Bandgap
- arsenic trisulfide: 2.5 eV
- Cu2ZnSn0.5Ge0.5S4: 1.94 eV